Experimental results

According to lab measurements, Er3Co29Si4B10 (P4/nmm) has a unit cell of a = 11.18 Å, c = 7.85 Å, 10.7 Å³ per atom.

According to lab measurements, PrRh3B2 (P6/mmm, hexagonal CeCo3B2-type, 293 K) has a unit cell of a = 5.47 Å, c = 3.11 Å.

According to lab measurements, La2Be2GeO7 (P-421m) has a unit cell of a = 7.7 Å, c = 4.97 Å, 12.3 Å³ per atom.

According to lab measurements, HgH4C6BrNO2 (C2/c, 293 K) has a unit cell of 12.7 Å³ per atom.

In the laboratory, KCdCO3F (P-6c2, 293 K) shows a unit cell of a = 5.13 Å, c = 8.85 Å, 14.4 Å³ per atom.

In the laboratory, Fe1.98Zn0.02O3 (R-3c, nanostructure) shows a unit cell of a = 5.04 Å.

In the laboratory, VSb2O5 (Pnma) shows a unit cell of a = 5.51 Å, b = 17.92 Å, c = 4.79 Å, 14.8 Å³ per atom.

According to lab measurements, NO2 (Im-3, 140 K) has a unit cell of a = 7.79 Å.